K2SnAs2S6 is a semiconductor. Its bandgap is around 1.89 eV. ZrNiSn is a narrow-gap material with a bandgap of 0.46 eV. The valence and conduction bands of Cs2SnP2Se6 are separated by 2.06 eV. InSn has no bandgap: it is a metal. Na3CuSnSe4 has a wider bandgap (2.07 eV) than SnZrSe3 (1.07 eV).